What is the bandgap of BaNb2P2O11? It is approximately 3.55 eV. Ba2N is a metal (Eg = 0 eV).